C26H16
Band gap: 1.4 eV

MgSn(OH)6
Band gap: 4.09 eV

H2
Band gap: 15.0 eV

K2HC3N3O3
Band gap: 4.94 eV

C30H38N2O2S2
Band gap: 2.52 eV

Ca5Bi2(NH)2
Band gap: 0.94 eV